Laboratory data

URhSi (Pnma, orthorhombic TiNiSi type, Pnma setting) by measurement -> unit cell a = 7.024 Å, b = 4.121 Å, c = 7.458 Å